Some typical values of the forbidden gap are 3.6 eV for strontium indate (SrIn2O4), 3.6 eV for SrTi(PO4)2, 0 eV for SrNi5As3 and 0 eV for SrPd2Sb2.